Consider Ti0.9688V0.0312O2, which has a band gap of about 3.22 eV. VOCl has a band gap of approximately 2.0 eV. The valence and conduction bands of Lu2Si2O7 are separated by 7.15 eV. How wide is the band gap in K0.3MoO3? It's 0.15 eV.